Laboratory data

compound & method & value [% Te on the chalcogen sites] \\
\hline
WTe2 (Pmn21, nanostructure, 1 layer): Phase boundary in monolayer WTe2 alloyed with S: the semimetallic 1T' structure of WTe2 is kept at Te contents at or above this value (up to about half of the Te replaced by S); more S-rich sheets take the semiconducting 2H structure & experiment & 50 \\